- Sr(FeAs)2 (I4/mmm): Approximate temperature of the simultaneous antiferromagnetic ordering and tetragonal-to-orthorhombic transition at ambient pressure with 67% of the Sr in SrFe2As2 replaced by Ca: value (measured) 200 K